According to lab measurements, BaFe2As2 (I4/mmm, roughly, in the low-temperature orthorhombic phase, at 7 K, by inelastic neutron scattering, on coaligned single crystals) has a highest magnon energy of 200 meV.
According to lab measurements, BaFe2S3 (Cmcm, at 5 K, by inelastic neutron scattering, on a powder) has a highest magnon energy of 210.7 meV.
In the laboratory, CrCl3 (R-3, at 5 K, by inelastic neutron scattering, on a single crystal) shows a highest magnon energy of 8 meV.